Table 4. Energy gap of some solids
Material	E_g (eV)
trirubidium antimonide	1.0
Gd4GaSbS9	2.41
Cs(SbS2)2	2.05
cobalt diantimonide (CoSb2)	0.17
Sn2SbSe2I3	1.22
diantimony tritelluride (Sb2Te3)	0.3